Sr2CdAs2 (Cmc21) | experimental | unit cell a = 4.446 Å, b = 16.904 Å, c = 7.588 Å
BiIrSe (P213) | experimental | unit cell a = 6.29 Å
Ag2SnHgSe4 (Pmn21) | experimental | unit cell a = 8.461 Å, b = 7.34 Å, c = 6.99 Å, 27.13 Å³ per atom
Tb3GaCoS7 (P63, 173 K) | experimental | unit cell a = 9.622 Å, c = 6.097 Å, 20.37 Å³ per atom